BaHgSnS₄'s band gap is approximately 2.77 eV. Consider CsHfCuS₃, which has a band gap of about 1.7 eV.